Ni3Mn is metallic, so its band gap is 0 eV.

IrMn3 is a metallic conductor, and has no band gap.

The band gap in MnP4 (C2/c) amounts to 0.28 eV.

Eu2MnGe2S6O has a 2.34 eV band gap.

What is the band gap of Ti4MnBi2? It has none, as it is a metal.

The band gap of Mn5Si3 is 0 eV, as it is metallic.

With a band gap of around 0.31 eV, MnSb2Se4 is a narrow-gap material.

The accepted value for the band gap of MgTe is 3.5 eV.

With a band gap of around 3.6 eV, MgTi2O5 is a wide-gap material.

Take the band gap of Mg3N2 to be approximately 2.8 eV.